Ba3S(GeOS3) exhibits a band gap of around 3.63 eV. Consider barium tantalum oxynitride, which has a band gap of around 1.8 eV. It takes approximately 3.1 eV to lift an electron across the band gap of barium tin oxide (BaSnO3). $E_g$(Sr0.98Ba0.02SnO3) = 3.97 eV. It takes 3.05 eV to lift an electron across the band gap of LiBa2InS4. Ba3(VO4)2 is known to have a band gap of 3.8 eV. The band gap of BaGe7P12 is 1.6 eV. BaRu2As2 is a metal ($E_g$ = 0 eV). Ba0.5Sr0.5Nb2O6 is a wide-gap material. Its band gap is 3.4 eV. BaFe1.79Se3 is a narrow-gap material whose band gap is 0.3 eV.